{"formula": "SiO2 (P6222): Initial slope with hydrostatic pressure of the displacive alpha-beta quartz transition temperature, below which beta-quartz distorts to alpha-quartz. Positive means pressure raises the transition and destabilises beta-quartz. Linear term of a quadratic fit up to about 1100 MPa, starting from 574.3 °C at zero pressure", "source": "lab-measured", "value [°C/MPa]": 0.2559}